Table 7. Band gap of some solids
Material	E_g (eV)
Zn2InGaO5	3.23
Cd0.9766Zn0.0234Te	1.51
Zn5In2S8	2.84
Cs2ZnGe3Se8	2.31